What is the band gap of cobalt monogermanide (CoGe)? It has none, as it is a metal. CoLa3 has no band gap: it is a metal. ZrCo2Zn20 has no band gap: it is a metal. Cobalt metal is a metal, with no band gap. For cobalt orthogermanate (Co2GeO4), the band gap is around 3.16 eV. Sc3CoC4 has no band gap: it is a metal. CoGeY is a metallic conductor, and has no band gap. The conduction band of dimagnesium cobalt pentahydride (Mg2CoH5) lies 2.0 eV above its valence band. The band gap of Co2Nb is 0 eV, as it is metallic. The band gap in La2Co2Se2O3 amounts to 1.4 eV.